MgB₂ is metallic, so its gap is 0 eV. The conduction band of Mg3Sb1.4Bi0.6 lies around 0.27 eV above its valence band.